Table 9. Band gap of some solids
Material	E_g (eV)
Ir2Sc	0
UPt4Ir	0
Bi2Ir	0
KTaN2	2.5
Bi2K	0
KHgSb	0.2